The accepted value for the band gap of Sr4Ta2O9 is 4.81 eV.

How wide is the band gap in Sr2MgWO6? It's around 3.6 eV.